With a band gap of 2.0 eV, BiO₂ is a semiconductor. Going from Mg3Sb1.2Bi0.8 to BiRhO₃, the band gap rises from 0.24 eV to 1.3 eV. For PbBiO₂Cl, the band gap is about 2.55 eV. Bi₆Fe₂Ti₃O₁₈ has a wider band gap (2.5 eV) than CuBi(PSe₃)₂ (1.2 eV). It takes approximately 1.23 eV to lift an electron across the band gap of TlBiP₂Se₆. What is the band gap of LaPdBi? It is 0.05 eV. For Bi₁₂GeO₂₀, E_g = 3.25 eV. BaBiSe₃ is a semiconductor whose band gap is 0.9 eV.